For H2O, the energy gap is 7.4 eV. The energy gap of Ca2.5Sr0.5Ti2O7 is approximately 3.9 eV.